The valence and conduction bands of Cu2ZnGeS4 (orthorhombic) are separated by 2.1 eV.

For NaSnAsS4, the band gap is 2.17 eV.

Take the band gap of CeYbS3 to be around 1.3 eV.

The conduction band of Ce3I(SiS4)2 lies 2.92 eV above its valence band.

For LiGaSiS4, $E_g$ = 4.11 eV.

The band gap in SnS1.88Se0.12 amounts to 2.01 eV.